LaOCuSe
Bandgap: 2.8 eV

Cu3Au
Bandgap: 0 eV

YBa2Cu3O6
Bandgap: 1.7 eV

Cu6Ge6O18
Bandgap: 3.47 eV